Values from experiment

VPt3 (I4/mmm, roughly, by remanent magnetisation measurements) | measured | Curie temperature 210 K
UTeP (I4/mmm, by magnetic measurements, on single crystals and powders) | measured | Curie temperature 85 K
CoErSi (Pnma, of the Er moments, for Er) | measured | Curie temperature 5.5 K
Yb2Co12P7 (P-6, of the Co moments, by magnetisation and specific heat, on a polycrystal, for Co) | measured | Curie temperature 136 K
Pd2MnSn (Fm-3m) | measured | Curie temperature 189 K
HoB2 (P6/mmm, by heat capacity and resistivity, on a single crystal) | measured | Curie temperature 15 K
CdCr2Se4 (Fd-3m) | measured | Curie temperature 130 K
Cu4Ge4U3 (Immm, by ac magnetic susceptibility, on a single crystal) | measured | Curie temperature 73 K